Cu3YSe3
Band gap: 0.88 eV

BaCuSF
Band gap: 3.2 eV

Cu0.735Ga0.71Ge0.285S2
Band gap: 2.11 eV

Sr3Sc2Cu2S2O5
Band gap: 3.14 eV

NdCuTeO
Band gap: 2.26 eV

Ba3Sc2Cu2Se2O5
Band gap: 3.09 eV